CeAl3Ni2 is a metal (Eg = 0 eV).

Th3Al2 is a metal, with no forbidden gap.

BaAl2B2O7 has a forbidden gap of 6.19 eV.

The accepted value for the forbidden gap of Al0.4Ga0.6Sb is around 1.16 eV.

NaAlSi has a forbidden gap of 0 eV. It is a metal.

The forbidden gap of MoAl2 is 0 eV, as it is metallic.